ScPdSi is metallic, so its band gap is 0 eV.

B₁₂Sc is metallic, so its band gap is 0 eV.

ScCu is a metal, with no band gap.

$E_g$(Ba₂ScSbO₆) = 4.2 eV.

Another example is NaScTe₂, with a band gap of 1.2 eV.

Cu₃ScS₃ is a semiconductor. Its band gap is 1.86 eV.